The conduction band of Zn0.9Ga0.1N0.1O0.9 lies 2.82 eV above its valence band.

CsGaS3's band gap is about 2.78 eV.